With a bandgap of 2.14 eV, SrZnSnSe4 is a semiconductor. It takes 3.6 eV to lift an electron across the bandgap of Na2Zn2S3. Going from ZnRh2O4 to ZnGeN2, the bandgap rises from 2.2 eV to 3.3 eV. The bandgap of Zn2Mo3O8 is about 1.9 eV. For Zn3WN4, the bandgap is 4.0 eV.